Experimental results

compound & method & unit cell \\
\hline
MgTi2MnO6 (R-3) & experiment & a = 5.101 Å, c = 14.091 Å \\
PtC5N3H9Cl2 (Pca21, 150 K) & experiment & a = 16.765 Å, b = 6.26 Å, c = 8.22 Å, 10.78 Å³ per atom \\
SbCl3F2 (I-4) & experiment & a = 12.816 Å, c = 7.581 Å, 25.94 Å³ per atom \\
C4H4N3Cl (P21/c, 294 K) & experiment & 11.87 Å³ per atom \\